CsLiMoO4 is a wide-gap material whose forbidden gap is 4.2 eV. Cs2Cd3Te4 is a semiconductor with a forbidden gap of 2.45 eV.